| Material | Bandgap (eV) |
|---|---|
| barium divanadate (Ba₂V₂O₇) | 3.09 |
| ScV0.5P0.5O4 | 3.46 |
| Zn₃V₂TeO₁₀ | 2.96 |
| V₅Ge₃ | 0 |
| NaV₂O₅ | 0.9 |
| rubidium metavanadate | 3.1 |
| nickel orthovanadate | 2.29 |
| YbV₂BiO₈ | 2.6 |
| RbCu₂VS₄ | 1.45 |
| MoVC | 0 |